Silver aluminium selenide is a semiconductor whose band gap is about 2.55 eV.

The accepted value for the band gap of Ag2In2GeSe6 is about 1.55 eV.

Disilver tungstate (Ag2WO4) is a wide-gap material with a band gap of 3.21 eV.

Ag2ZnSiS4 exhibits a band gap of 3.28 eV.

Ag5Zn8 has a band gap of 0 eV. It is a metal.

Silver indium diselenide (AgInSe2) is a semiconductor whose band gap is 1.23 eV.

YbAgCu4 has a band gap of 0 eV. It is a metal.

Consider silver aluminium telluride, which has a band gap of approximately 2.27 eV.

For silver chromium diselenide, E_g = 0.5 eV.

Silver bismuthate (AgBiO3) is known to have a band gap of 0.87 eV.